potassium trifluoronickelate
Forbidden gap: 6.2 eV

CsPbCO₃F
Forbidden gap: 4.15 eV

titanium oxyfluoride (TiOF₂)
Forbidden gap: 2.97 eV

argentic fluoride (AgF₂)
Forbidden gap: 2.2 eV

nickelous fluoride
Forbidden gap: 9.0 eV

aluminum trifluoride (AlF₃)
Forbidden gap: 11.0 eV

cesium fluoride
Forbidden gap: 9.9 eV

Swarts reagent
Forbidden gap: 4.3 eV

RbBe₂BO₃F₂
Forbidden gap: 8.18 eV

yttrium oxide fluoride (YOF)
Forbidden gap: 7.2 eV